CuSnCrS₄ is a semiconductor whose band gap is 0.9 eV.

The band gap in AgCrSe₂ amounts to 0.5 eV.

IrCr₃ is metallic, so its band gap is 0 eV.

CrAg(PS₃)₂'s band gap is 1.32 eV.